Trimagnesium diarsenide is a semiconductor. Its gap is about 2.6 eV.

Magnesium orthosilicate has a gap of around 8.7 eV.

Mg3Sb1.5Bi0.5 has a gap of approximately 0.28 eV.

Consider magnesium fluoride (MgF2), which has a gap of approximately 12.2 eV.